The conduction band of Na₂Ga₂SnS₆ lies 2.29 eV above its valence band.

With an energy gap of about 1.51 eV, Tl₄Sn₅S₁₂ is a semiconductor.

Take the energy gap of NbS₂Cl₂ to be 1.89 eV.

It takes 2.06 eV to lift an electron across the energy gap of Na₈Sn₂(Ge₂S₆)₂.

The valence and conduction bands of Na₂In₂GeS₆ are separated by 3.17 eV.

Take the energy gap of AgGaGeS₄ to be 2.8 eV.

CuCr₂S₄ is a metal, with no energy gap.

Li₂SrSiS₄ is characterized by an energy gap of 3.94 eV.

How wide is the energy gap in Tl₃SbS₃? It's 1.8 eV.

SmMo₆S₈ has no energy gap: it is a metal.